BGGSe (BaGa2GeSe6)
Band gap: 2.22 eV

GaV4Se8
Band gap: 0.17 eV

Na2Ga2GeS6
Band gap: 3.29 eV

Ca5Ga2Sb6
Band gap: 0.43 eV

gallium(II) selenide (GaSe)
Band gap: 2.05 eV

Nb3Ga
Band gap: 0 eV